Experiment gives NbS2 (P63/mmc) a unit cell of a = 3.35 Å, c = 17.94 Å, 29.06 Å³ per atom.

Experiment gives C16H18N2O4 (C2/c, 295 K) a unit cell of a = 21.121 Å, b = 4.922 Å, c = 16.638 Å.